Energy gap
- GaAs0.6P0.4: 1.91 eV
- La5As2S9Cl3: 2.87 eV
- SbAs: 0 eV
- AsPd2: 0 eV
- CoAs2: 0.35 eV
- Sn4As3: 0 eV